Mg₂SnS₄ is a semiconductor with an energy gap of about 2.05 eV. NbS₂Cl₂ exhibits an energy gap of 1.89 eV. Cs₂TiAg₂S₄ has a 2.44 eV energy gap. How wide is the energy gap in PtS₂? It's 0.95 eV. YbS is a semiconductor. Its energy gap is 1.0 eV. Consider Ir₆In₃₂S₂₁, which has an energy gap of approximately 1.48 eV.